compound, source, unit cell
"C8H12Cl4N4O2V2 (P-1, 120 K)", experimental, "a = 7.02 Å, b = 8.14 Å, c = 8.71 Å"
CuIn0.6Ga0.4S0.8Se1.2 (I-42d), experimental, "a = 5.65 Å, c = 11.2 Å"
"SnPd3 (Pm-3m, polycrystal)", experimental, a = 3.97 Å
USb3O2F17 (P21/c), experimental, 16.9 Å³ per atom
"H14C5N2O2 (P21/c, 123 K)", experimental, 8.2 Å³ per atom
Er2Si3Ni (P6/mmm), experimental, "a = 3.96 Å, c = 3.99 Å"
"CdAgF4 (I4/mcm, powder)", experimental, a = 5.42 Å
"H2C4SN2Cl2 (P21/c, 100 K)", experimental, 14.5 Å³ per atom